{"formula": "CdGeAs2 (I-42d): Solubility limit of Zn on the Cd site of CdGeAs2: the greatest share of Cd atoms that Zn replaces before a second, ZnGeAs2-based chalcopyrite phase separates (temperature not stated)", "source": "measured", "value [% of Cd sites]": 15}